- LaGaO3 (Pnma): Rise of the first-order structural (orthorhombic to rhombohedral) transition temperature per mol% of La replaced by Pr in La1-xPrxGaO3, linear from about 150 degC in pure LaGaO3; positive means the orthorhombic phase persists to higher temperature: value (measured) 13.3 K per mol% Pr